Rb₂Sn₄S₉
Band gap: 2.56 eV

NaSnAsS₄
Band gap: 2.17 eV

Cu₃Sn
Band gap: 0 eV

Cu₂NiSnSe₄
Band gap: 1.1 eV

AgGaSnSe₄
Band gap: 1.7 eV

SnMo₆Se₈
Band gap: 0 eV

BaZnSnS₄
Band gap: 3.25 eV

Cu₂BaSnSe₃S
Band gap: 1.55 eV

PdSn₂
Band gap: 0 eV

SnBi₂S₄
Band gap: 0.54 eV